| formula | value [nm], measured |
|---|---|
| CsBr (Pm-3m): Wavelength of the shorter-wavelength of the two strong sigma-polarised optical absorption peaks that the neutral Br interstitial (H centre) introduces below the band gap, at liquid-helium temperature | 437 |
| Y3Al5O12 (Ia-3d): Peak wavelength of the highest in energy of three visible d-d absorption bands of Zr3+ on the dodecahedral Y site of YAG (dilute Zr, under 1% of Y) | 394 |
| VPt (Pmma): Lattice constant c of VPt after the change from orthorhombic Pmma (B19) to the metastable tetragonal form (CuAu type, P4/mmm), whose face-centred cell has a = 0.381 nm; the stable Pmma form has a = 0.442, b = 0.269, c = 0.476 nm | 0.388 |
| InSb (F-43m): Ga-Sb nearest-neighbour bond length around a dilute Ga atom on the In site of InSb (0.5% of In replaced), obtained by extrapolating XAFS bond lengths of more concentrated In1-xGaxSb alloys to this limit | 0.2665 |
| Al2O3 (R-3c, powder, 295 K): Wavelength of the main red emission band of Mn4+ on the Al site of corundum at room temperature, from the dopant's 2E excited level to its 4A2 ground level (at most 0.05% Mn in the growth medium) | 678 |
| In2O3 (R-3c, nanostructure): Approximate peak wavelength of the room-temperature, below-gap photoluminescence attributed to oxygen-vacancy states in corundum-type In2O3 nanocrystals whose band gap is 2.89 eV | 500 |
| LiGaS2 (Pna21): Wavelength of the blue below-gap photoluminescence band assigned to sulfur vacancies (S site not resolved) in vacuum-annealed LiGaS2, under 375 nm excitation | 425 |
| NbRu (P4/mmm, 873 K): Longest lattice parameter (c) of the low-temperature beta'' phase of NbRu at 600 °C, indexed as orthorhombic and reduced to a CsCl-like cell of one formula unit | 0.343 |